| Crystal | Energy gap (eV) |
|---|---|
| CuAlCl4 | 4.39 |
| LaNi3Cu2 | 0 |
| Cu3TiO4 | 2.15 |
| Cu2MnAl | 0 |
| MnCu2GeSe4 | 1.48 |
| Cu3AsS4 | 1.24 |